Take the bandgap of Cs₂Sn₂S₆ to be around 2.44 eV.

Take the bandgap of CsCa₂Nb₃O₁₀ to be around 3.65 eV.